| Material | $E_g$ (eV) |
|---|---|
| C₅H₆IN₃O₂ | 2.53 |
| CH₄N₂O | 6.18 |
| YH₃ | 2.45 |
| Zn₂BHO₄ | 5.33 |
| Ba1.764H2.529I | 3.1 |
| C₂₄H₅₆BiI₉N₄ | 1.58 |
| Hf₂Rh | 0 |
| BaHf0.331Zr0.669S3 | 1.88 |
| KHfCuS₃ | 1.7 |
| LaHfO₂N | 3.35 |